The bandgap is 0 eV for Os, 0 eV for TiOsP, 2.3 eV for Os2Si3, 0 eV for NpOs2, 0 eV for NdOs4Sb12 and 0 eV for Be5Os.